| Compound | Eg (eV) |
|---|---|
| Pb19As26S58 | 1.59 |
| As0.19P0.81 | 0.2 |